The band gap is 0 eV for ZnAg, 0.28 eV for AgPbBiTe₃, 4.0 eV for AgCNO, 2.55 eV for CsAgPSe₃, 3.4 eV for AgIO₃ and 2.19 eV for Cs₂BiAgBr₆.